The valence and conduction bands of K₂TeBr₆ are separated by about 2.17 eV.

How wide is the band gap in HgBr₂? It's about 3.6 eV.

What is the band gap of Cs₂SnI₃Br₃? It is around 1.43 eV.

How wide is the band gap in Hg₃AsS₄Br? It's around 2.43 eV.

Take the band gap of CuAlBr₄ to be 4.39 eV.

The accepted value for the band gap of CsSnBrCl₂ is 2.42 eV.